What is the band gap of distrontium divanadate? It is 2.97 eV. Sr3BiN possesses a band gap of approximately 0.89 eV. Sr2GaSbO6 has a wider band gap (3.83 eV) than SrPd3O4 (0.22 eV).